Experimental results

formula	bulk modulus (measured) [GPa]
Ti2AlC (P63/mmc, polycrystal)	144
BN (F-43m, zincblende)	387
Mg0.962Al0.098Si0.94O2.989 (Pnma, doped, orthorhombic distorted perovskite, 300 K)	249
MnCuSb (F-43m, powder)	58.2
EuS (Fm-3m, NaCl-type (B1))	61.5
Fe3O4 (Fd-3m, powder, spinel, 300 K)	198
NpGa3 (Pm-3m, 295 K)	75
SiC (F-43m, powder, zinc-blende (B3, 3C), 300 K)	221
BaLiF3 (Pm-3m, powder)	75.9
TbFeO3 (Pnma, powder, orthorhombic perovskite)	181
Er2Sn2O7 (Fd-3m, polycrystal)	193
EuNiO3 (Pnma, powder, distorted perovskite, refined as orthorhombic Pbnm, 8 K)	195
BaCa(CO3)2 (P321, alstonite)	60
LuInAu2 (Fm-3m, powder)	112.5
MnNiGa (P63/mmc, powder, hexagonal, low-pressure, 300 K)	93.7
CePt3B (P4mm, powder)	155
GeTe (R3m)	36.7
CaCO3 (R-3c, powder, calcite I, 300 K)	69.5
RbI (Fm-3m, 295 K)	11
Fe0.951Ni0.049 (Im-3m)	155
NaCl (Fm-3m)	25.1
Fe1.6Mg0.4SiO4 (Fd-3m)	205
Ti6AlSiC4 (P63/mmc, 300 K)	166
Nd (P63/mmc)	32.9
Sm2O3 (Ia-3, powder)	116
CuCr2Se4 (Fd-3m, powder, 300 K)	82
BN (F-43m, zinc blende, 295 K)	395
AgBr (Fm-3m, 195 K)	43.81
LaCoO3 (R-3c, powder, 120 K)	134
B (Pnnm, gamma-B, orthorhombic)	227
Ho2O3 (Ia-3, powder)	155
Nb2AlC (P63/mmc, powder)	208